Bandgap
- LaTaON₂: 2.0 eV
- Sn₃O₄: 2.9 eV
- RbNdTa₂O₇: 4.54 eV
- Bi₂Pd(SeO₃)₄: 2.06 eV
- Ba₂MgMoO₆: 2.7 eV
- CoTeO₄: 2.42 eV